Values from experiment

formula, source, value [mol% KF]
"CsF (Fm-3m): Solid solubility of KF in rock-salt CsF: the greatest mole percent of Cs replaced by K, as reported from thermal analysis of the CsF-KF system (eutectic at 625 °C); approximate, given as 'up to' this amount", experimental, 15